{"formula": "LaGaO3 (Pnma): Approximate fall in the first-order structural (orthorhombic to rhombohedral) transition temperature per mol% of La replaced by Sr, from 0 to 1% Sr (positive means the transition is lowered)", "source": "lab-measured", "value [degC per mol% Sr]": 23.3}
{"formula": "LaGaO3 (R-3c): Approximate fall in the orthorhombic-to-rhombohedral (R-3c) transition temperature per mol% of La replaced by Sr, between 0 and 1 mol% Sr (positive means the transition moves to lower temperature)", "source": "lab-measured", "value [degC per mol% Sr]": 23.3}